The accepted value for the forbidden gap of CuH3C4IN is 2.28 eV.

What is the forbidden gap of KC6? It has none, as it is a metal.